Table 8. Band gap of some solids
Material	$E_g$ (eV)
Li2Ga2GeS6	3.51
NaHfCuS3	1.5
Cu2BaSnSeS3	1.8
Zn5In2S8	2.84
HfS0.8Se1.2	1.54
EuScCuS3	1.63
CdIn2S4	2.28
Y4Si3S12	2.5
PbS3Ta	0
Y2S3	2.58